MgWO4
Energy gap: 4.06 eV

Sr2Sb2S3O2
Energy gap: 2.44 eV

Ag2BiO3
Energy gap: 1.25 eV

NaSbO3
Energy gap: 3.6 eV

YMnO3
Energy gap: 1.28 eV

Bi4O5I2
Energy gap: 2.18 eV